Band gap
- TiSi2: 0 eV
- SiH0.8O0.1Cl0.1: 2.53 eV
- Cu1.95Zn1.00Ge0.37Si0.64Se4: 1.78 eV
- Mn0.47Zn0.53SiN2: 3.8 eV
- IrSi3As3: 1.2 eV
- YSi3Ni: 0 eV
- Cu2ZnSiS4: 3.04 eV
- NbSiAs: 0 eV
- Sr2Si5N8: 4.68 eV
- YSi2: 0 eV